Energy gap
- K₃Ta₃B₂O₁₂: 4.0 eV
- Bi₄Ti₃O₁₂: 3.1 eV
- Cu₂OSeO₃: 2.5 eV
- Lu0.5Ho0.5VO4: 3.68 eV